Lu has no band gap: it is a metal.

Lu2S3 is known to have a band gap of about 3.18 eV.

Lu0.5Pr0.5VO4 (Eg = 3.21 eV) is a wide-gap material.

What is the band gap of AgLu? It has none, as it is a metal.

The accepted value for the band gap of Cu3LuS3 is approximately 1.5 eV.

Lu2O2Bi is a metal, with no band gap.